It takes 3.43 eV to lift an electron across the band gap of LiMgVO4. The band gap of SrO is about 5.8 eV. $E_g$(Cd2Ta2O7) = 3.35 eV. La3InO is metallic, so its band gap is 0 eV. The band gap of LaGaS2O is around 3.0 eV. Another example is Gd4O4Se3, with a band gap of about 1.46 eV. For BiAgOS, the band gap is 1.5 eV. Consider Al4SiO8, which has a band gap of 7.7 eV. Ba2PbO4 is a semiconductor whose band gap is 1.7 eV. The band gap of BaPb0.75Bi0.25O3 is 0 eV, as it is metallic.